| Material | E_g (eV) |
|---|---|
| (Al0.11Ga0.89)2O3 | 4.88 |
| Bi2GaNbO7 | 2.75 |
| YMn2O5 | 1.21 |
| SrCrO4 | 2.44 |
| Pb2VO2(SeO3)2Cl | 2.41 |
| KTiNbO5 | 3.6 |